Band gap
- Cs2PbI2Cl2: 3.04 eV
- Cs3Bi2I6Cl3: 2.07 eV
- dysprosium oxide chloride: 5.72 eV
- CuTe2Cl: 1.2 eV
- Hg3Se2Cl2: 3.2 eV
- cuprous tetrachloroaluminate: 4.39 eV